Measured properties

compound, source, direction of the moments
"EuAl2Si2 (P-3m1, from magnetic susceptibility, on a single crystal)", measured, in the basal plane
"PrSi2Ni2 (I4/mmm, of the Pr moments, at 1.6 K, by neutron diffraction, on a single crystal, for Pr)", measured, along c
"Er2BaNiO5 (Immm, by neutron diffraction)", measured, along the 3.7 Å axis
"Co3BO5 (Pbam, at a low temperature, by neutron diffraction)", measured, along the 12.1 Å axis
"GdFe3(BO3)4 (P3121, below 9 K, by antiferromagnetic resonance, on a single crystal)", measured, along c
"DyMg2 (P63/mmc, at 2.4 K, by neutron diffraction, on a polycrystal)", measured, in the basal plane
"UAs2 (P4/nmm, by neutron diffraction)", measured, along c
"URhGa (P-62m, at 2 K, by SQUID magnetometry, on a single crystal)", measured, along c
BaCoF4 (Cmc21), measured, along the 5.85 Å axis
"TbPO4 (I41/amd, below 2.15 K, by neutron diffraction, on a single crystal)", measured, tilted away from c within the (110) plane
"CsNiF3 (P63/mmc, at a low temperature, by neutron diffraction)", measured, along a
"MnV2O4 (Fd-3m, of the Mn moments, with the V moments canted about 65° from it, at 5 K, by neutron diffraction, on a powder, for Mn)", measured, along [001]
"Ce2Sb (I4/mmm, by magnetic susceptibility, on a single crystal)", measured, along c
"CoSnU (P-62m, by Mössbauer spectroscopy)", measured, along c
"MnNb4S8 (P63/mmc, at 2 K, by magnetometry, on a single crystal)", measured, in the basal plane
"UN (Fm-3m, taking the order to be single-k)", measured, along ⟨100⟩
"NaCrS2 (R-3m, at 4.2 K, by neutron diffraction, on a powder)", measured, in the basal plane